BaOs4P12 is a metallic conductor, and has no band gap. NpOs2 is a metallic conductor, and has no band gap. For Os, the band gap is zero. The accepted value for the band gap of Sr2InSbO6 is 4.2 eV. What is the band gap of NdInO3? It is around 4.13 eV. Consider Ba3LaNb3O12, which has a band gap of 4.07 eV.